Bi2K has no band gap: it is a metal. BaBiSe3 is a semiconductor. Its band gap is around 0.9 eV. The conduction band of Bi2InTaO7 lies around 2.81 eV above its valence band. Bi2MoO6 is a semiconductor. Its band gap is 2.7 eV. The valence and conduction bands of Bi2W2O9 are separated by 3.0 eV. What is the band gap of bismuth tellurium bromide? It is about 0.62 eV. Trilithium bismuthide (Li3Bi) has a band gap of 0.7 eV. LaBiFe2O6's band gap is 2.17 eV. The band gap of plutonium beryllide is 0 eV, as it is metallic. For NH4Be2BO3F2, the band gap is 8.12 eV.